Take the energy gap of Sr2CuO3 to be about 1.5 eV. EuCu2SiS4 (E_g = 2.36 eV) is a semiconductor. Cu2HgSnS4 is a semiconductor whose energy gap is 0.9 eV. Consider CuPS3, which has an energy gap of about 2.2 eV. What is the energy gap of Cu2I2Se6? It is around 1.95 eV. YCu2 has no energy gap: it is a metal. ScCu has no energy gap: it is a metal. Sr3Sc2Cu2S2O5 (E_g = 3.14 eV) is a wide-gap material. Cu3AsS3 is characterized by an energy gap of approximately 1.0 eV. With an energy gap of 3.5 eV, CuScO2 is a wide-gap material.